Bandgap
- Cu2ZnSn0.5Si0.5S4: 1.7 eV
- Sn3N4: 1.55 eV